How wide is the forbidden gap in Tl0.8In0.8Sn0.2Se2? It's about 1.79 eV.

The valence and conduction bands of AgInSnSe₄ are separated by 0.94 eV.